The valence and conduction bands of Zn₂NBr are separated by approximately 3.28 eV.

$E_g$(Zn0.07Ga0.93N0.93O0.07) = 2.89 eV.

Copper(I) azide (CuN₃) is known to have a band gap of 4.17 eV.

Zinc germanium dinitride (ZnGeN₂) is a wide-gap material. Its band gap is 3.3 eV.

Take the band gap of hafnium chloronitride (HfNCl) to be 3.5 eV.

Ca6As1.01Sb0.99N2 is characterized by a band gap of about 1.5 eV.

Trinickel nitride (Ni₃N) is a metallic conductor, and has no band gap.

LaN₅Si₃ has a band gap of about 4.5 eV.

What is the band gap of Li₃SrMnN₃? It is approximately 1.11 eV.

RbTaN₂ is a semiconductor. Its band gap is about 2.5 eV.